Consider Ca2FeOsO6, which has a band gap of approximately 1.2 eV.

Eg(CaB6) = 1.0 eV.

CaI2 is known to have a band gap of 6.0 eV.

For Ca3Pd4Bi8, the band gap is zero.